With a forbidden gap of approximately 0.13 eV, GaNb4S8 is a narrow-gap material. Sr3GeOS4 exhibits a forbidden gap of approximately 4.1 eV.